Another example is CsCu5Se3, with a band gap of about 1.4 eV.

How wide is the band gap in Cs2FeP2Se6? It's 2.02 eV.

The band gap of Cs6Sn2Se4(PSe5)2 is around 2.09 eV.

CsZnHoTe3 is a semiconductor whose band gap is 2.12 eV.

Consider Cs2Sn0.25Ti0.75Br6, which has a band gap of 1.81 eV.

CsMgI3 ($E_g$ = 4.8 eV) is a wide-gap material.

CsHgGdSe3 has a 2.54 eV band gap.

The band gap of CsHf0.5W1.5O6 is around 3.5 eV.

CsBr is an insulator. Its band gap is 7.3 eV.

Cs4PbCl6's band gap is approximately 4.37 eV.